C₁₄H₈S₂ has a 3.25 eV band gap.

The conduction band of CH₄N₂O lies around 6.18 eV above its valence band.